Table 8. Energy gap of some solids
Material	Eg (eV)
CsSnCl0.3Br2.7	1.87
Cs2SnI3Br3	1.43